Sr2Sb2Se3O2 is a semiconductor with a band gap of 1.72 eV. Take the band gap of Pb2NbO2(SeO3)2Cl to be approximately 3.67 eV. Tl4PbSe3 has a 0.34 eV band gap. CsInSe2 has a band gap of 2.81 eV. CuLa3GeSe7 is a semiconductor whose band gap is around 2.0 eV. LiH3(SeO3)2 (Eg = 4.9 eV) is a wide-gap material. What is the band gap of zirconium diselenide? It is 1.2 eV. The band gap of zinc selenide is about 2.7 eV. It takes 2.07 eV to lift an electron across the band gap of Na3CuSnSe4. Mo6Se8 has a band gap of 0 eV. It is a metal.